Bi2TeO5 is known to have a forbidden gap of 3.21 eV. The conduction band of LiIO3 lies 4.37 eV above its valence band.